Going from Ba0.5Sr0.5Nb2O6 to Ba5Nb4O15, the bandgap rises from 3.4 eV to 3.8 eV. The accepted value for the bandgap of Sr2CrNbO6 is 2.36 eV. Ti2Nb is a metal (Eg = 0 eV).